The accepted value for the forbidden gap of La2PbSe4 is approximately 1.26 eV. Lanthanum dihydride has no forbidden gap: it is a metal. La2Rh3Si5 is a metal (E_g = 0 eV). AlLa is a metal (E_g = 0 eV). LaNi4Cu is a metallic conductor, and has no forbidden gap. Consider LaOCuSe, which has a forbidden gap of around 2.8 eV.